Band gap
- TaB: 0 eV
- Re3B: 0 eV
- MnB2: 0 eV
- Ga0.995B0.005Se: 1.96 eV
- TbB12: 0 eV
- YRh3B: 0 eV